{"formula": "AlSi2HO6 (P-1, at 589 nm, greatest principal value)", "source": "measured", "refractive index": 1.6}
{"formula": "Zn0.97Mg0.014Fe0.01Ca0.006CO3 (R-3c, at 589 nm, in the basal plane)", "source": "measured", "refractive index": 1.8}
{"formula": "MnTiO3 (R-3, at 589 nm, along c)", "source": "measured", "refractive index": 2.2}
{"formula": "Na2NiS2O12H8 (P21/c, powder, at 589 nm, greatest principal value)", "source": "measured", "refractive index": 1.5}
{"formula": "Tl2CoS2O14H12 (P21/c, powder, at 589 nm, greatest principal value)", "source": "measured", "refractive index": 1.6}
{"formula": "Zn2PHO5 (P-1, at 589 nm, middle principal value)", "source": "measured", "refractive index": 1.7}
{"formula": "Li2SO4 (P21/c, powder, at 589 nm, middle principal value)", "source": "measured", "refractive index": 1.5}
{"formula": "CaWO4 (I41/a, at 2000 nm, along c)", "source": "measured", "refractive index": 1.9}
{"formula": "BaSi2O5 (Pnma, at 656 nm, greatest principal value)", "source": "measured", "refractive index": 1.6}
{"formula": "HgS (P3121, at 2000 nm, along c, 295 K)", "source": "measured", "refractive index": 2.9}
{"formula": "CuI (F-43m, at 671 nm)", "source": "measured", "refractive index": 2.3}
{"formula": "CaMgSiO4 (Pnma, at 589 nm, least principal value)", "source": "measured", "refractive index": 1.6}
{"formula": "AlHO2 (Cmc21, at 589 nm, greatest principal value)", "source": "measured", "refractive index": 1.7}
{"formula": "Ca1.98Na0.02Mg0.01Al0.01Si1.00O4 (Pnma, at 589 nm, middle principal value)", "source": "measured", "refractive index": 1.7}
{"formula": "PbCl2 (Pnma, at 589.3 nm, greatest principal value)", "source": "measured", "refractive index": 2.3}
{"formula": "Sc0.16Al0.84N (P63mc)", "source": "measured", "refractive index": 2.2}
{"formula": "Fe0.975Mn0.018Mg0.005Ca0.002CO3 (R-3c, at 671 nm, in the basal plane)", "source": "measured", "refractive index": 1.9}
{"formula": "Ag3AsS3 (R3c, at 4620 nm, along c)", "source": "measured", "refractive index": 2.5}
{"formula": "NaAlH2CO5 (Imma, at 589 nm, least principal value)", "source": "measured", "refractive index": 1.5}
{"formula": "NH4CdCl3 (Pnma, powder, at 589 nm, greatest principal value)", "source": "measured", "refractive index": 1.7}
{"formula": "MnS (Fm-3m, at 671 nm)", "source": "measured", "refractive index": 2.7}
{"formula": "CaWO4 (I41/a, at 1600 nm, along c)", "source": "measured", "refractive index": 1.9}
{"formula": "NaAlAsO4F (C2/c, at 589 nm, middle principal value)", "source": "measured", "refractive index": 1.6}
{"formula": "MgH2SO5 (C2/c, at 589 nm, greatest principal value)", "source": "measured", "refractive index": 1.6}